BaSrInO3F possesses a forbidden gap of about 4.08 eV. Niobium dioxyfluoride's forbidden gap is approximately 3.2 eV. With a forbidden gap of 8.0 eV, cadmium difluoride is an insulator. The forbidden gap is 5.38 eV in Sr2ScO3F, against 2.8 eV in silver fluoride. Cesium fluoride (CsF) is known to have a forbidden gap of around 9.9 eV.